PbBiO2Cl has a 2.55 eV bandgap. $E_g$(BiOBr0.875I0.125) = 2.0 eV.